CoB has no gap: it is a metal.

CsBe2BO3F2 exhibits a gap of 8.23 eV.

For Mn2B, the gap is zero.

Bi(BO2)3 has a 4.55 eV gap.

ErNi2B2C has a gap of 0 eV. It is a metal.

PrB2Rh2C has a gap of 0 eV. It is a metal.

Nb3B2 is a metal, with no gap.

The conduction band of Ga0.997B0.003Se lies 1.96 eV above its valence band.

Rh7B3 has a gap of 0 eV. It is a metal.

ThNi2B2C has a gap of 0 eV. It is a metal.